TiOCl is characterized by a band gap of 1.8 eV.

What is the band gap of SnI2(O3F)2? It is approximately 4.08 eV.